| Material | Eg (eV) |
|---|---|
| La₂IOs₂ | 0 |
| SrIBr | 5.7 |
| Bi₄O₅I₂ | 2.18 |
| Cd₂P₃I | 1.74 |
| LuI₃ | 4.2 |
| CuTeI | 1.4 |